CsPbCl3 (Pm-3m, by ultrasound) by measurement -> elastic constant C44 5.04 GPa
Si3N4 (P63) by measurement -> elastic constant C44 108 GPa